Dodecacalcium hepta-aluminate (Ca₁₂Al₁₄O₃₃) is known to have a bandgap of around 7.0 eV. Strontium pyrovanadate (Sr₂V₂O₇) is a semiconductor. Its bandgap is around 2.97 eV.